composition & method & value [x 10^-4] \\
\hline
GaAs (F-43m, film): Relative increase of the strain-free lattice constant over pure GaAs, (a_alloy - a_GaAs)/a_GaAs, with 54% of the Ga replaced by Al (positive means expansion) & experiment & 8.47 \\